Tl (P63/mmc, tunnelling) was studied experimentally, and its electron–phonon coupling constant equals 0.78.
As measured, TaRuSi (Ima2, ceramic, orthorhombic TiFeSi type, McMillan) is found to have an electron–phonon coupling constant of 0.58.
Mo3Al2C (P4132, McMillan) was studied experimentally, and its electron–phonon coupling constant equals 0.74.
As measured, CaPtAs (I41md, ceramic, tetragonal noncentrosymmetric CaPtAs type, McMillan) is found to have an electron–phonon coupling constant of 0.5.